Take the forbidden gap of Cu2GeS2.4Se0.6 to be about 1.57 eV. Cu2Lu is a metal (Eg = 0 eV). Take the forbidden gap of CuIr2S4 to be approximately 0.15 eV. CuSeO3 is a wide-gap material. Its forbidden gap is around 3.9 eV.